It takes around 2.4 eV to lift an electron across the gap of CuGa₃S₅.

Another example is CuBi₂O₄, with a gap of 1.75 eV.

CuNb₂O₆ ($E_g$ = 1.9 eV) is a semiconductor.

The accepted value for the gap of Cu₃ScS₃ is approximately 1.86 eV.

The gap of Al₂Cu is 0 eV, as it is metallic.

Cu1.1Al0.9Se1.9 ($E_g$ = 2.61 eV) is a semiconductor.

CuTaO₃ is known to have a gap of 2.23 eV.

CuB₂O₄ is known to have a gap of approximately 4.0 eV.

It takes about 1.45 eV to lift an electron across the gap of RbCu₂VS₄.

SrCu₂O₂ exhibits a gap of 3.3 eV.